Measurements on C4H8O3N2 (P21/c, 100 K) yield a unit cell of 8.3 Å³ per atom.
Measurements on PbTiO3 (P4mm, ceramic, tetragonal perovskite) yield a unit cell of a = 3.9 Å.
Measurements on Ba2CoReO6 (Fm-3m) yield a unit cell of a = 8.08 Å.
By experiment, one obtains for HfTl4Se4 (P-1, 296 K) a unit cell of 28.6 Å³ per atom.